| Material | Eg (eV) |
|---|---|
| Ba3Sc1.5In0.5O5Cu2S2 | 2.8 |
| RhSc | 0 |
| scandium niobate | 4.8 |
| ScTc2 | 0 |
| scandium sesquiselenide | 2.13 |
| Gd3Sc2Ga3O12 | 6.4 |
| Mg(ScSe2)2 | 2.3 |
| SrScCuS3 | 2.24 |
| ScAlAu2 | 0 |
| Re24Sc5 | 0 |